Reported measurements

## CdTe (F-43m)
Measured results
electron affinity: 4.3 eV

## BaCu2GeSe4 (P3121, film)
Measured results
electron affinity: 3.7 eV